HfRe2 (P63/mmc) by measurement -> melting point 3430 K
NiAs (P63/mmc) by measurement -> melting point 1240 K
SbF3 (Ama2) by measurement -> melting point 560 K
CH4N2O (P-421m) by measurement -> melting point 406 K
CClF3 (Cmc21) by measurement -> melting point 92 K
SrSi2 (P4332, polycrystal) by measurement -> melting point 1400 K
CdTe (F-43m) by measurement -> melting point 1360 K
SnSe2 (P-3m1) by measurement -> melting point 923 K
Li (Im-3m) by measurement -> melting point 454 K
TiFe2 (P63/mmc) by measurement -> melting point 1700 K
PbSe (Fm-3m) by measurement -> melting point 1350 K